K7TaAs4 is characterized by a bandgap of 1.8 eV. What is the bandgap of Cs1.96K0.04AgBiBr6? It is 1.75 eV. Hg4K is a metallic conductor, and has no bandgap. It takes about 2.3 eV to lift an electron across the bandgap of K2Cu2GeS4. It takes approximately 1.71 eV to lift an electron across the bandgap of K2ZnSn2Se6. The valence and conduction bands of KSb5S8 are separated by about 1.82 eV. The conduction band of KZrCuS3 lies approximately 1.4 eV above its valence band. Consider potassium hexaiodotellurate, which has a bandgap of 1.38 eV. KSF ($E_g$ = 9.6 eV) is an insulator. KPAuSe3 possesses a bandgap of approximately 1.93 eV.